Table 5. Band-gap energy of some solids
Material	E_g (eV)
osmium diphosphide (OsP2)	1.2
Cu6PS5Br	2.2
copper selenophosphate (Cu3PSe4)	1.35
lithium phosphate	8.0